The band gap in Pb9Sb8S21 amounts to 1.5 eV. NbS2 is a metal (E_g = 0 eV). Cu3Cd2In3S8 possesses a band gap of around 1.43 eV. LaSF's band gap is 2.8 eV. With a band gap of 1.5 eV, NiGa2S4 is a semiconductor. Take the band gap of Zn0.05Cd0.95S to be 2.48 eV.